By experiment, one obtains for Cr3Ga (Pm-3n) a unit cell of a = 4.652 Å, 12.58 Å³ per atom.
Measurements on SrCu2Si2 (I4/mmm) yield a unit cell of a = 4.2 Å, c = 10 Å, 17.64 Å³ per atom.
Measurements on CeRhIn (P-62m) yield a unit cell of a = 7.552 Å, c = 4.055 Å.
Measurements on H6C4N4O (P21/c, 123 K) yield a unit cell of 9.59 Å³ per atom.
Measurements on V3Ge (Pm-3n) yield a unit cell of a = 4.775 Å, 13.61 Å³ per atom.
By experiment, one obtains for Sr2CrO3FeAs (P4/nmm, powder, tetragonal Sr2GaO3CuS type, 297 K) a unit cell of a = 3.911 Å, c = 15.79 Å.
By experiment, one obtains for KSn6Au4 (Fddd, 293 K) a unit cell of a = 8.709 Å, b = 10.028 Å, c = 24.157 Å, 23.98 Å³ per atom.
Measurements on CeTe3 (Cmcm) yield a unit cell of c = 4.385 Å.
Measurements on CsI (Pm-3m) yield a unit cell of a = 4.567 Å, 47.62 Å³ per atom.
Measurements on Rb4Fe2O5 (C2/c) yield a unit cell of a = 7.114 Å, b = 17.5 Å, c = 7.253 Å.
By experiment, one obtains for Na2Sr2Al2PO4F9 (P21/c) a unit cell of 12.17 Å³ per atom.
Measurements on MgO (Fm-3m) yield a unit cell of a = 4.211 Å, 9.34 Å³ per atom.